LiAg3(RuO3)2 possesses a band gap of about 0.1 eV. Li0.016Ni0.984O's band gap is 3.85 eV. With a band gap of 3.72 eV, Li0.9Zn0.1Ge1.9Ga0.1N3 is a wide-gap material. What is the band gap of Li2GeO3? It is about 6.0 eV.